TlHgCl3's energy gap is 2.74 eV.

Ca2FeClO3 exhibits an energy gap of approximately 2.19 eV.

With an energy gap of approximately 2.88 eV, CsPbBrCl2 is a semiconductor.

The energy gap of CsPb2Cl5 is approximately 4.27 eV.

The accepted value for the energy gap of Y2Cl3 is around 1.14 eV.

Pb2Pd(SeO3)2Cl2 is a semiconductor with an energy gap of 1.96 eV.